Trizinc diphosphide has a 1.5 eV bandgap. It takes 4.33 eV to lift an electron across the bandgap of Cs₃ZnI₅. For ZnLa₂Se₄, the bandgap is 1.86 eV. The valence and conduction bands of Cd0.9482Zn0.0518Te are separated by 1.54 eV. Take the bandgap of CsZnDyTe₃ to be 2.12 eV. Zinc iodate (Zn(IO₃)₂) has a 3.9 eV bandgap. ZnCd₃O₄ has a bandgap of 2.8 eV. The conduction band of RbZnAgS₂ lies around 2.05 eV above its valence band. The accepted value for the bandgap of Sr₂ZnGe₂O₇ is 4.31 eV. NdZnAsO is a semiconductor with a bandgap of around 1.9 eV.